Experiment gives CaO (Fm-3m, 298 K) an elastic constant C12 of 62.4 GPa.
Experiments find that InP (F-43m) has an elastic constant C12 of 56 GPa.
Experiments find that LuNi2B2C (I4/mmm, 77 K) has an elastic constant C12 of 163.4 GPa.
Experiment gives ZnS (P63mc) an elastic constant C12 of 59 GPa.
Experiments find that BiB3O6 (C2, alpha, monoclinic, 293 K) has an elastic constant C12 of 74.2 GPa.
Experiment gives TeO2 (P43212, 0 K) an elastic constant C12 of 55.1 GPa.
Experiment gives MnSi (P213, 6.5 K) an elastic constant C12 of 85.23 GPa.
Experiment gives InAs (F-43m) an elastic constant C12 of 45.3 GPa.
Experiment gives Ag (Fm-3m, 300 K) an elastic constant C12 of 93.67 GPa.
Experiment gives Nb3Sn (Pm-3n, 300 K) an elastic constant C12 of 112.4 GPa.
Experiments find that Tm (P63/mmc) has an elastic constant C12 of 33.5 GPa.
Experiments find that Fe3.936Ni3.064 (Fm-3m) has an elastic constant C12 of 142 GPa.
Experiment gives ErVO4 (I41/amd) an elastic constant C12 of 53 GPa.
Experiments find that Sr(NO3)2 (Pa-3, 293 K) has an elastic constant C12 of 29.21 GPa.
Experiments find that SiO2 (P3221, at 303 K, by resonant ultrasound spectroscopy, on single crystals) has an elastic constant C12 of 6.87 GPa.
Experiment gives HgSe (F-43m) an elastic constant C12 of 46.4 GPa.
Experiments find that TmZn (Pm-3m, 300 K) has an elastic constant C12 of 55.23 GPa.
Experiments find that TeO2 (P43212, 303 K) has an elastic constant C12 of 51.1 GPa.
Experiments find that BeAl2O4 (Pnma) has an elastic constant C12 of 128 GPa.
Experiments find that HfN (Fm-3m, 295 K) has an elastic constant C12 of 119 GPa.
Experiments find that Tb (P63/mmc, 295 K) has an elastic constant C12 of 24.32 GPa.
Experiments find that ReB2 (P63/mmc, hexagonal ReB2 type, 295 K) has an elastic constant C12 of 192 GPa.
Experiments find that ThO2 (Fm-3m, fluorite, 300 K) has an elastic constant C12 of 111.6 GPa.
Experiments find that Si (Fd-3m, 300 K) has an elastic constant C12 of 63.94 GPa.
Experiment gives SmScO3 (Pnma) an elastic constant C12 of 122 GPa.
Experiment gives YS (Fm-3m) an elastic constant C12 of 20 GPa.
Experiments find that Nb (Im-3m, 298 K) has an elastic constant C12 of 132.9 GPa.
Experiments find that ZrB2 (P6/mmm, 300 K) has an elastic constant C12 of 56.9 GPa.
Experiment gives BaF2 (Fm-3m, at 300 K, by ultrasonic pulse echo, on a single crystal) an elastic constant C12 of 41.1 GPa.
Experiment gives SmS (Fm-3m) an elastic constant C12 of 11.2 GPa.
Experiments find that Ca5P3O12F (P63/m, by ultrasound, on a single crystal) has an elastic constant C12 of 50 GPa.
Experiments find that LaF3 (P-3c1) has an elastic constant C12 of 88 GPa.